| compound | value [Fe fraction x on the Ni site], experimental |
|---|---|
| Ta2NiO6 (P42/mnm): Approximate Fe fraction x in FexNi1-xTa2O6 (Fe replacing Ni) at the lower of two reported magnetic bicritical points, where two competing magnetic structures coexist at low temperature | 0.15 |